Zr0.8Ti0.2S3 has a 1.65 eV bandgap. ZrAs has a bandgap of 0 eV. It is a metal. KZrCuS₃'s bandgap is 1.4 eV. ZrB₁₂ is a metal (E_g = 0 eV). Another example is Ba₂ZrTiO₆, with a bandgap of 3.3 eV. The accepted value for the bandgap of Ba₃Zr₂S₇ is around 1.28 eV. Zr₃Au is metallic, so its bandgap is 0 eV. What is the bandgap of Zr₅Si₃? It has none, as it is a metal. Zr₂Fe is a metal (E_g = 0 eV). It takes approximately 4.48 eV to lift an electron across the bandgap of BaZn(TeO₃)Cl₂.